LaRhP is a metallic conductor, and has no band gap.

Lanthanum dicarbide (LaC2) is a metallic conductor, and has no band gap.

Going from LaSbSe2O to lanthanum vanadite, the band gap rises from 1.0 eV to 1.1 eV.

LaAgSb2 has no band gap: it is a metal.

LaBe13 is a metal (E_g = 0 eV).